composition, source, standard entropy [J/(mol K)]
"As2Se3 (P21/c, 298.15 K)", lab-measured, 194